composition, source, unit cell
SnO (P4/nmm), lab-measured, "a = 3.8 Å, c = 4.84 Å"
YFe2Ge0.2Si1.8 (I4/mmm), lab-measured, "a = 3.926 Å, c = 9.974 Å"
"Ga3Pd7 (C2/m, powder)", lab-measured, "a = 13.595 Å, b = 4.055 Å, c = 5.443 Å"
CuAu (Fm-3m), lab-measured, a = 3.87 Å
GdTaO4 (P2/c), lab-measured, 12.61 Å³ per atom
"SrCo2(PO4)2 (P-1, powder, 295 K)", lab-measured, "a = 5.021 Å, b = 8.659 Å"
Ta0.917Sc0.083Al3 (I4/mmm), lab-measured, "a = 3.845 Å, c = 8.572 Å"
"RbHo2Cu3S5 (Cmcm, 153 K)", lab-measured, "a = 3.945 Å, b = 13.915 Å, c = 16.408 Å, 20.47 Å³ per atom"
"B5H12C2NO10 (C2/c, 100 K)", lab-measured, 10.13 Å³ per atom
K2AgSbS4 (Pnn2), lab-measured, "a = 10.348 Å, b = 10.522 Å, c = 7.946 Å"
"GaMo4Se8 (Imm2, 30 K)", lab-measured, "a = 7.157 Å, b = 7.22 Å, c = 10.165 Å, 20.20 Å³ per atom"
"MoNbTaVW (Im-3m, bcc solid solution, 300 K)", lab-measured, a = 3.195 Å